BaGdCuSe3 possesses a band gap of 1.96 eV.

Y2GdSbO7 is a semiconductor. Its band gap is 2.44 eV.

GdV2BiO8 is a semiconductor with a band gap of 2.6 eV.

Eg(GdBrH2) = 2.66 eV.

GdMnO3 and Gd3Al5O12 have band gaps of 1.2 and 5.87 eV, respectively.